The band gap is 3.0 eV for cadmium metastannate (CdSnO3), 1.17 eV for Tl2Sn2S5, 1.22 eV for Sn2SbSe2I3, 0 eV for In3Sn, 1.19 eV for Cu2ZnSnS0.92Se3.08 and 2.47 eV for CsInSn2S6.